Cs4GeP4S12 possesses a forbidden gap of 3.1 eV. It takes approximately 1.55 eV to lift an electron across the forbidden gap of copper diphosphide (CuP2). LaOs4P12 has no forbidden gap: it is a metal. Consider FePSe3, which has a forbidden gap of 1.3 eV.